Take the forbidden gap of Zn0.05Cd0.95S to be about 2.48 eV.

CsZnLaTe₃ has a 2.12 eV forbidden gap.

With a forbidden gap of 3.84 eV, CsDyZnS₃ is a wide-gap material.

Cd0.9716Zn0.0284Te and ZnSc₂S₄ have forbidden gaps of 1.53 and 2.1 eV, respectively.

ZnCd₂Se₃ is a semiconductor. Its forbidden gap is 1.99 eV.